Cs2Sb2Sn3S10 (E_g = 2.34 eV) is a semiconductor.

The band gap of U3Ni3Sn4 is 0 eV, as it is metallic.

Cs2SnGeBr6 possesses a band gap of 1.9 eV.

It takes 0.65 eV to lift an electron across the band gap of KSnAs.